ErMn2Ge2 (I4/mmm, powder, for Er, 4.2 K) | experimental | ordered moment 7.7 μB